formula	ordered moment (experimental) [μB]
Li2CuO2 (Immm, orthorhombic Immm, for O, 2 K)	0.11
FeRh (Pm-3m, CsCl structure, for Fe)	3
NdFeAsO (Cmme, powder, orthorhombic distorted ZrCuSiAs type, for Nd, 0.3 K)	1.6
MnCoSi (Pnma, for Co, 4.2 K)	0.4